Gap
- Pb3Ca: 0 eV
- PbIn6Te10: 1.08 eV
- Pb3Zr5: 0 eV
- Pb0.94Ge0.06Se: 0.28 eV
- Na8Pb2(Ge2S6)2: 2.43 eV
- PdSi: 0 eV
- SrPd2P2: 0 eV
- LaPd2Ge2: 0 eV
- La3Pd4Si4: 0 eV
- Pd2SnTm: 0 eV